Band gap
- Sc2Se3: 2.13 eV
- Pr4Se3O4: 1.87 eV
- LiCu3TiSe4: 1.86 eV
- LiH3(SeO3)2: 4.9 eV
- CuSbPbS1.5Se1.5: 1.06 eV
- GaV4Se8: 0.17 eV
- NaZrCuSe3: 1.0 eV
- Tl2Hg3Se4: 1.57 eV
- ZnCd2Se3: 1.99 eV
- GaTe0.65Se0.35: 1.8 eV